CaNi2As2 has no band gap: it is a metal. LaNi is a metallic conductor, and has no band gap.